CuBi2O4
Band gap: 1.75 eV

Cs3Bi2I6Cl3
Band gap: 2.07 eV

BiNiO3
Band gap: 1.1 eV

Bi2Te2S
Band gap: 0.22 eV